Experimental results

By experiment, one obtains for Lu2O3 (Ia-3, powder) a unit cell of a = 10.391 Å. Measurements on Ba5Cr5O14 (P-3m1, 5-layer polytype, powder, 295 K) yield a unit cell of a = 5.731 Å, c = 11.918 Å.